CsZnAgS₂ and Zn₃WN₄ have band gaps of 2.12 and 4.0 eV, respectively. RbZn₂BBr₂O₃ (Eg = 5.79 eV) is an insulator. Eg(ZnCd₄Te₅) = 1.64 eV.